Laboratory data

formula & method & unit cell \\
\hline
TbAgSb2 (P4/nmm, polycrystal) & experiment & a = 4.283 Å, c = 10.47 Å \\
V2O5 (Pmn21) & experiment & a = 11.544 Å, b = 4.383 Å, c = 3.571 Å, 12.91 Å³ per atom \\
Ca0.98Fe4Sb12.08 (Im-3) & experiment & a = 9.159 Å \\
Ho2Rh3Ga (R-3m, polycrystal) & experiment & a = 5.546 Å \\
TbTl3 (Pm-3m) & experiment & a = 4.682 Å, 25.66 Å³ per atom \\
MnSb (P63/mmc) & experiment & a = 4.12 Å, c = 5.784 Å, 21.26 Å³ per atom \\
Ir0.58Sn0.42O2 (P42/mnm, film) & experiment & a = 4.59 Å, c = 3.148 Å \\
NaAlSi2O6 (C2/c, 241 K) & experiment & 10.04 Å³ per atom \\
C10H10O3 (P-1, 100 K) & experiment & 9.52 Å³ per atom \\
K2Al2Sb3 (P21/c, 293 K) & experiment & 31.62 Å³ per atom \\
Li2CO3 (C2/c) & experiment & 9.74 Å³ per atom \\
InH12S2NO12 (P21) & experiment & 9.24 Å³ per atom \\
CaZn(GeO3)2 (C2/c) & experiment & a = 10.166 Å, b = 9.01 Å, c = 5.437 Å \\
MgSiO3 (Pbca, powder, 293 K) & experiment & c = 8.819 Å \\
K2Cu2S3O12 (P212121, 293 K) & experiment & a = 4.811 Å, b = 11.918 Å, c = 18.675 Å, 14.09 Å³ per atom \\
Mo8Ga41 (R-3, rhombohedral Mo8Ga41 type, hexagonal setting, 300 K) & experiment & a = 14.031 Å, c = 15.042 Å \\